LaS0.108Se0.892F possesses a band gap of 2.23 eV. With a band gap of approximately 1.8 eV, europium monoselenide (EuSe) is a semiconductor.